Values from experiment

formula & method & unit cell \\
\hline
Ba3In2Cu2S2O5 (I4/mmm, powder) & experiment & a = 4.186 Å \\
K2OsBr6 (Fm-3m, 250 K) & experiment & a = 10.319 Å \\
LaCoO3 (R-3c, powder) & experiment & a = 5.438 Å, c = 13.118 Å \\
Ba2CoSi2O7 (C2/c) & experiment & 14.91 Å³ per atom \\
AlFeNiO4 (Fd-3m) & experiment & a = 8.182 Å \\
Gd3AuO6 (P-1) & experiment & 14.15 Å³ per atom \\
Tl2Ge2S5 (C2/c) & experiment & 26.24 Å³ per atom \\
LiH3C3N3ClO3 (R3m, 298 K) & experiment & a = 7.708 Å, c = 9.448 Å, 11.57 Å³ per atom \\
C16H8I2N2O2 (P21/c) & experiment & a = 14.067 Å, b = 4.389 Å, c = 11.956 Å \\
C10H11BrO2 (P21, 100 K) & experiment & 10.04 Å³ per atom \\
In0.536Sn0.416Pd3.048 (I4/mmm) & experiment & a = 4.099 Å, c = 7.464 Å \\
H9C5N3O2 (P21/c, 296 K) & experiment & 9.43 Å³ per atom \\
RbNbWO6 (Fd-3m) & experiment & a = 10.368 Å \\
NdTa7O19 (P-6c2) & experiment & a = 6.223 Å, c = 19.939 Å, 12.38 Å³ per atom \\
GdRh3C0.5B0.5 (Pm-3m, 300 K) & experiment & a = 4.157 Å \\
C4H11N3O3 (P21/c, 120 K) & experiment & b = 17.513 Å \\